Measured properties

Cs2Au2Se3 (C2/c) | measured | unit cell 33.66 Å³ per atom
CaHfN2 (Fm-3m, powder, cation-disordered rocksalt) | measured | unit cell a = 4.722 Å
Na2RuO4 (P21/c) | measured | unit cell 12.79 Å³ per atom
Yb3Sb5O12 (I-43m) | measured | unit cell a = 11.036 Å, 16.80 Å³ per atom
B5H12C2NO10 (C2/c, 100 K) | measured | unit cell 10.13 Å³ per atom
Mn5Si3 (P63/mcm) | measured | unit cell a = 6.898 Å, c = 4.802 Å, 12.37 Å³ per atom
Ho5Re2O12 (C2/m) | measured | unit cell 13.07 Å³ per atom
CoH10C6O10 (P21/c, 292 K) | measured | unit cell 9.97 Å³ per atom